Values from experiment

- CeNiC2 (Amm2, orthorhombic CeNiC2 type, 300 K): unit cell (experimental) a = 3.876 Å, b = 4.548 Å, c = 6.161 Å
- Cr2O3 (R-3c): unit cell (experimental) a = 4.953 Å, c = 13.578 Å, 9.62 Å³ per atom
- Ce3Mg0.5SiS7 (P63): unit cell (experimental) a = 10.239 Å, c = 5.722 Å
- KC8 (Fddd): unit cell (experimental) a = 4.92 Å, b = 8.52 Å, c = 21.4 Å
- C9H6N2O5 (P-1, 293 K): unit cell (experimental) 10.42 Å³ per atom
- BaSnO3 (Pm-3m, powder): unit cell (experimental) a = 4.123 Å
- NbBr5 (P-1, 215 K): unit cell (experimental) 30.28 Å³ per atom
- C12H8O3S (P-1, 150 K): unit cell (experimental) 10.34 Å³ per atom
- Cu2ZnSnSe4 (I-4): unit cell (experimental) a = 5.685 Å, c = 11.329 Å
- Cs2SiF6 (Fm-3m, 200 K): unit cell (experimental) a = 8.864 Å
- Mn2SnO4 (Fd-3m): unit cell (experimental) a = 8.88 Å
- Ta2PdS6 (C2/m): unit cell (experimental) c = 9.97 Å
- ZrSiO4 (I41/amd, powder): unit cell (experimental) a = 6.605 Å, c = 5.998 Å
- Na2MgAlF7 (I212121): unit cell (experimental) a = 7.051 Å, b = 7.285 Å, c = 9.968 Å, 11.64 Å³ per atom
- Ba3ZnRu2O9 (P63/mmc, 6-layer polytype, powder): unit cell (experimental) a = 5.755 Å, c = 14.133 Å
- BiFe0.9999Li0.0001O3 (R3c, nanostructure, 295 K): unit cell (experimental) a = 5.579 Å, c = 13.859 Å
- CsLi7P4O14 (P-1, 293 K): unit cell (experimental) 12.04 Å³ per atom
- PdPb0.94O2 (Imma, 295 K): unit cell (experimental) b = 9.439 Å
- Ag2SbH9C2S3N2 (Pc, 293 K): unit cell (experimental) 12.54 Å³ per atom
- ScH3NCl3 (P-1): unit cell (experimental) 17.13 Å³ per atom
- TaFeSb (F-43m, ceramic, cubic half-Heusler): unit cell (experimental) a = 5.938 Å
- NiF2 (P42/mnm): unit cell (experimental) a = 4.65 Å
- LaPb6ClO7 (C2/m, 293 K): unit cell (experimental) 20.70 Å³ per atom
- RbPHO3F (P21/c): unit cell (experimental) 15.12 Å³ per atom